PbSnS₃ is characterized by a band gap of 1.05 eV.

The conduction band of PbBr₂ lies about 4.23 eV above its valence band.

Pb₃Zr₅ is a metal ($E_g$ = 0 eV).

Consider TlPb2Br0.5I4.5, which has a band gap of 2.39 eV.

PbVO₃Cl has a wider band gap (2.25 eV) than GePb₄Se₅ (0.35 eV).